Reported measurements

Experiment gives Dy (P63/mmc) a unit cell of a = 3.59 Å, c = 5.647 Å, 31.52 Å³ per atom.
Experiment gives Al3Fe2Si3 (P21/c, 294 K) a unit cell of 13.52 Å³ per atom.
Experiment gives NdMgGa (P-62m) a unit cell of a = 7.444 Å, c = 4.51 Å, 24.05 Å³ per atom.
Experiment gives C10H7F2IN2O (P-1, 150 K) a unit cell of 11.90 Å³ per atom.
Experiments find that NiSe2 (Pa-3) has a unit cell of a = 5.961 Å, 17.65 Å³ per atom.
Experiments find that InPF6 (Fm-3m, 200 K) has a unit cell of a = 7.966 Å.
Experiments find that Y3TaO7 (C2221) has a unit cell of a = 7.424 Å, b = 10.476 Å, c = 7.452 Å, 13.17 Å³ per atom.
Experiments find that Cs3Sb2Br9 (P-3m1, powder, trigonal layered halide perovskite) has a unit cell of a = 7.896 Å, c = 9.699 Å.
Experiments find that Pb(OCN)2 (Pnma, powder, 298 K) has a unit cell of a = 8.624 Å.
Experiment gives H3C2IO (I41/a, 150 K) a unit cell of a = 13.727 Å, c = 8.13 Å, 13.68 Å³ per atom.
Experiment gives Li2EuSi2N4 (Pa-3, cubic, Li2SrSi2N4 type) a unit cell of a = 10.705 Å.
Experiments find that Rb2TaCuS4 (Fddd) has a unit cell of b = 13.512 Å.